The valence and conduction bands of La2Mn2Se2O3 are separated by approximately 1.38 eV.

LaVO4 has a 3.5 eV gap.